Reported measurements

GaN (P63mc, film, at 632.8 nm, wurtzite (hexagonal), in the basal plane) | lab-measured | refractive index 2.36
LaAlO3 (R-3c, at 1240 nm) | lab-measured | refractive index 2
BaMg(CO3)2 (R-3m, at 589 nm, in the basal plane, 298 K) | lab-measured | refractive index 1.694
Ba2TiSi2O8 (P4bm, at 589 nm, in the basal plane) | lab-measured | refractive index 1.775